CsPbBr0.9Cl2.1 is characterized by a band gap of 2.72 eV.

RbPb2Br4I has a wider band gap (2.94 eV) than CuSe3Br (2.0 eV).

Zn2NBr is a wide-gap material with a band gap of approximately 3.28 eV.

The band gap in CsPbBr1.8Cl1.2 amounts to around 2.53 eV.

Cs2PtBr6 is a semiconductor whose band gap is 1.88 eV.